LaBi2ClO4 ($E_g$ = 2.79 eV) is a semiconductor.

Gd2SO2 is known to have a band gap of approximately 4.6 eV.

NaOsO3 and ErMnO3 have band gaps of 0.1 and 1.6 eV, respectively.